Measured properties

compound	unit cell (measured)
PbO (P4/nmm, 2 K)	a = 3.97 Å, c = 4.99 Å, 19.6 Å³ per atom